According to lab measurements, KY(WO4)2 (C2/c, powder, along a, 298 to 773 K) has a linear thermal expansion coefficient of 11 10⁻⁶/K.